Band gap
- Cs₂Ag₂SnS₄: 2.72 eV
- SrSn₄: 0 eV
- Li₂ZnSnS₄: 2.87 eV
- Sn₃PO₄F₃: 4.31 eV